Values from experiment

Experiment gives CsPb2Cl5 (I4/mcm, 223 K) a unit cell of a = 8.107 Å, c = 14.698 Å, 30.19 Å³ per atom.